Eg(iridium diarsenide (IrAs₂)) = 1.0 eV. For Ir₃La₇, the band gap is zero. IGZO has a wider band gap (3.5 eV) than CuInGeSe₄ (1.26 eV). How wide is the band gap in Sr₂InO₃CuS? It's around 2.29 eV. Another example is AgIn₅S₈, with a band gap of 1.8 eV.